Li₂MgSnSe₄ possesses a forbidden gap of about 2.62 eV.

LiIn₂CuSe₄ has a 1.5 eV forbidden gap.

Li₄CdSn₂S₇ (E_g = 2.59 eV) is a semiconductor.

LiInO₂ is a wide-gap material with a forbidden gap of 4.0 eV.

LiCdP possesses a forbidden gap of 1.3 eV.

The forbidden gap in Li₂In₂SiS₆ amounts to around 3.61 eV.